For manganese bismuth, the band gap is zero. Li3SrMnN3 exhibits a band gap of around 1.11 eV. The band gap of manganese(II) metavanadate is approximately 1.31 eV. Yb(MnSb)2 has a band gap of 0.4 eV.